Terbium orthotantalate is a wide-gap material with a forbidden gap of 4.0 eV. Berthollet's salt exhibits a forbidden gap of 8.0 eV. La₂TiZnO₆ exhibits a forbidden gap of 3.9 eV. Tin dioxide (SnO₂) is a wide-gap material whose forbidden gap is 3.6 eV.